Some typical values of the band gap are 2.65 eV for neodymium sesquisulfide, 3.4 eV for NdHfO2N, 0 eV for neodymium (Nd), 4.28 eV for Nd2SO2, 21.58 eV for neon (Ne) and 0 eV for trinickel nitride.